How wide is the band gap in La0.92Bi1.08S3? It's 0.98 eV.

Eg(Bi2Te1.584S1.416) = 0.2 eV.

Cobalt phosphosulphide (CoPS) is characterized by a band gap of about 0.4 eV.

For sodium tetrathiovanadate, Eg = 2.1 eV.